Table 1. Forbidden gap of some solids
Material	$E_g$ (eV)
Re6S8Br2	1.7
BaBrI	5.58
Bi2BrIO2	1.86
C16H24Br2Cl2CuN2	2.09